SnPbO3's band gap is approximately 2.8 eV. Going from bismuth pyrotitanate (Bi2Ti2O7) to lithium cobalt phosphate, the band gap rises from 3.0 eV to 4.6 eV. The band gap of CaTa4O11 is 4.4 eV. GdFe2BiO6 is characterized by a band gap of 1.8 eV. The band gap in Gd2Ti2S2O5 amounts to 1.88 eV.